HfOsP is a metal (Eg = 0 eV). How wide is the band gap in MnPS₃? It's 3.0 eV. SiP₂ is a semiconductor whose band gap is 2.0 eV. It takes approximately 3.0 eV to lift an electron across the band gap of Rb₄GeP₄S₁₂. What is the band gap of ZnSnP₁₄? It is around 1.6 eV. ScP is a semiconductor whose band gap is approximately 1.1 eV.